{"formula": "GaN (P63mc)", "source": "experimental", "mean speed of sound [km/s]": 4.939}
{"formula": "Cu0.2Ag0.8InTe2 (I-42d, 295 K)", "source": "experimental", "mean speed of sound [km/s]": 1.765}
{"formula": "PbSe (Fm-3m, polycrystal, 295 K)", "source": "experimental", "mean speed of sound [km/s]": 1.805}
{"formula": "Bi2S3 (Pnma)", "source": "experimental", "mean speed of sound [km/s]": 1.781}
{"formula": "ZrSiO4 (I41/amd)", "source": "experimental", "mean speed of sound [km/s]": 5.351}
{"formula": "LuPO4 (I41/amd)", "source": "experimental", "mean speed of sound [km/s]": 3.748}
{"formula": "Cu2CoSnSe4 (I-42m, polycrystal, 97% dense)", "source": "experimental", "mean speed of sound [km/s]": 2.226}
{"formula": "GeTe (R3m, polycrystal, 295 K)", "source": "experimental", "mean speed of sound [km/s]": 2.19}
{"formula": "AgInTe2 (I-42d, polycrystal, 295 K)", "source": "experimental", "mean speed of sound [km/s]": 1.691}
{"formula": "CrGeTe3 (R-3, polycrystal)", "source": "experimental", "mean speed of sound [km/s]": 1.985}
{"formula": "Zn (P63/mmc)", "source": "experimental", "mean speed of sound [km/s]": 2.708}
{"formula": "CuGaTe2 (I-42d, polycrystal, 295 K)", "source": "experimental", "mean speed of sound [km/s]": 2.364}
{"formula": "ZrCoSb (F-43m, polycrystal, 96% dense)", "source": "experimental", "mean speed of sound [km/s]": 3.474}
{"formula": "Cu2.94Ag0.06SbSe4 (I-42m, 95.7% dense, 295 K)", "source": "experimental", "mean speed of sound [km/s]": 2.201}
{"formula": "SnTePbSe (Fm-3m)", "source": "experimental", "mean speed of sound [km/s]": 1.882}
{"formula": "Ti3SiC2 (P63/mmc, polycrystal)", "source": "experimental", "mean speed of sound [km/s]": 6.2}
{"formula": "Ag8SiS6 (Pna21, polycrystal, 300 K)", "source": "experimental", "mean speed of sound [km/s]": 1.487}
{"formula": "Zr (P63/mmc, polycrystal, 298 K)", "source": "experimental", "mean speed of sound [km/s]": 2.692}
{"formula": "MgSiN2 (Pna21, polycrystal)", "source": "experimental", "mean speed of sound [km/s]": 6.65}
{"formula": "CuGaTe2 (I-42d)", "source": "experimental", "mean speed of sound [km/s]": 2.312}
{"formula": "Ag2Te (P21/c, polycrystal, 98% dense)", "source": "experimental", "mean speed of sound [km/s]": 1.36}
{"formula": "MoAlB (Cmcm, ceramic, layered orthorhombic MoAlB, 300 K)", "source": "experimental", "mean speed of sound [km/s]": 5.364}